MnPS3 is a semiconductor with a band gap of 3.0 eV.

The conduction band of ZnSnP2 (chalcopyrite) lies 1.66 eV above its valence band.

V3PN has a band gap of 0 eV. It is a metal.

It takes approximately 0.7 eV to lift an electron across the band gap of InAs0.66P0.34.